| Compound | Eg (eV) |
|---|---|
| CdS (wurtzite) | 2.42 |
| CsCdGdSe₃ | 2.6 |
| Na₆CdS₄ | 2.92 |
| Cd0.95Mn0.05Te | 1.66 |